What is the band gap of Ge₇Ir₃? It has none, as it is a metal.

Consider germanium monophosphide, which has a band gap of around 0.9 eV.

Sr₂GeSe₄ is known to have a band gap of 2.0 eV.

Take the band gap of Ge₃₈Sb₈I₈ to be approximately 1.16 eV.

For Ho(FeGe)₂, the band gap is zero.

How wide is the band gap in magnesium metagermanate (MgGeO₃)? It's 5.68 eV.